For Zn2SiO4, Eg = 5.4 eV.

For MgSiO3, the band gap is 8.8 eV.

Li2CuMo2O8's band gap is 1.54 eV.

LaNbO4 (Eg = 4.35 eV) is a wide-gap material.

La2Sn2O7 is known to have a band gap of about 4.5 eV.

The valence and conduction bands of YTaN2O are separated by 2.1 eV.

Bi2Ti2O7 exhibits a band gap of approximately 3.0 eV.

Li2W2O7 has a 4.03 eV band gap.

ZrO2 is characterized by a band gap of 5.8 eV.

Li2Co(WO4)2 possesses a band gap of around 2.96 eV.